Li2ZnGeS4
Bandgap: 4.07 eV

Li4CdGe2S7
Bandgap: 3.6 eV

Ba3GeS5
Bandgap: 3.0 eV

UNi2Ge2
Bandgap: 0 eV

CsTaGeS5
Bandgap: 1.99 eV

Mg2Ge0.8Si0.2
Bandgap: 0.71 eV

Li2ZnGeSe4
Bandgap: 2.5 eV

Na2In2GeS6
Bandgap: 3.17 eV

GeNb2
Bandgap: 0 eV

GeSe2
Bandgap: 2.5 eV